With a bandgap of approximately 2.35 eV, copper tantalum selenide (Cu₃TaSe₄) is a semiconductor.

The valence and conduction bands of PbTa₂V₂O₁₁ are separated by 2.24 eV.

What is the bandgap of Ga₂SnTa₅? It has none, as it is a metal.

Barium metatantalate (BaTa₂O₆) possesses a bandgap of approximately 4.1 eV.

What is the bandgap of PbS₃Ta? It has none, as it is a metal.

Ta₂PdSe₆ is a metallic conductor, and has no bandgap.

Lithium metatantalate (LiTaO₃) has a wider bandgap (4.7 eV) than Hg₂Ta₂O₇ (1.8 eV).

PbTa₄O₁₁ has a bandgap of 3.8 eV.

K₃Ta₂AsS₁₁'s bandgap is 2.21 eV.